Table 3. Bandgap of some solids
Material	E_g (eV)
KSrPS4	3.92
K3Ta2S11	2.21
KSF	9.6
K4Ce2Ta10O30	2.3
muriate of potash (KCl)	8.5
KLaTiO4	4.09
K3Li2Nb5O15	3.2
K0.8Ti1.73Li0.27O4	3.79
potassium iodide (KI)	6.2
potassium iron disulfide (KFeS2)	0.35